Some typical values of the bandgap are 0.65 eV for VO₂, 3.79 eV for YbVO₄, 2.5 eV for Bi₂YO₄Cl, 3.4 eV for CaLa₂Ti₃O₁₀, 2.92 eV for Na₂CaV₄O₁₂ and 5.3 eV for BaZrO₃.